KSnSb's band gap is 0.54 eV.

It takes 1.82 eV to lift an electron across the band gap of K2PdBr4.